Cu₂I₂Se₆ ($E_g$ = 1.95 eV) is a semiconductor.

The valence and conduction bands of Cs₃Sb₂I₉ are separated by 2.04 eV.

Take the band gap of Bi₄Cl₃IO₄ to be around 2.24 eV.

The band gap in CsNiI₃ amounts to 1.47 eV.